Measured properties

formula, source, hyperfine field [T]
"SrRuO3 (Pnma, at 4.2 K, by ruthenium-99 Mössbauer spectroscopy, for Ru)", measured, 35
"CoAl2O4 (Fd-3m, at 1.6 K, by zero-field NMR, on a powder, for Co)", measured, 4.3
"Fe2P (P-62m, the larger of two iron sites' fields, at 77 K, by Mössbauer spectroscopy, for Fe)", measured, 17
"Fe (Im-3m, at 15 K, for Fe)", measured, 34
"Ba2F2Fe2OSe2 (I4/mmm, at a low temperature, by Mössbauer spectroscopy, for Fe)", measured, 20